Table 6. Band gap of some solids
Material	E_g (eV)
Mg3Sb1.1Bi0.9	0.24
BiOIO3	3.2
Bi3Rh	0
Ge(BiTe2)2	0.2
AgBi2	0
TbV2BiO8	2.62
bismuth pyrotitanate (Bi2Ti2O7)	3.0
BaZr0.999Bi0.001O3	4.9
Bi4MoWO12	2.59
ZnBi12O20	2.69